With a bandgap of about 2.07 eV, RbSnAsS5 is a semiconductor. Consider Rb4GeP4Se12, which has a bandgap of approximately 2.0 eV. For Rb2Cr3As3, the bandgap is zero. Rubidium bromide possesses a bandgap of approximately 7.4 eV. The conduction band of Rb2LiVO4 lies around 3.8 eV above its valence band. RbTiPO5 is a wide-gap material with a bandgap of 3.35 eV.